Table 8. Energy gap of some solids
Material	$E_g$ (eV)
Bi2Pd	0
BiSbYO4Cl	2.35
Bi2ClIO2	1.86
LiTa3(Bi2O7)2	3.5
DyV2BiO8	2.66
Bi12GeO20	3.25